Table 7. Band gap of some solids
Material	$E_g$ (eV)
C16H22Br6F2N2Sn	2.58
NH4Zn2BO3Cl2	6.53